The forbidden gap is 3.4 eV for K₂ZnSe₂, 4.1 eV for K₃Ta₃Si₂O₁₃, 2.01 eV for K₂HgSnSe₄, 3.9 eV for K₂ZnS₂, 2.16 eV for K₂Sn₂S₈, 1.82 eV for KSb₅S₈, 0 eV for KCu₄S₃, 0 eV for KHg, 3.2 eV for K₃Li₂Nb₅O₁₅ and 2.92 eV for KAg₂PS₄.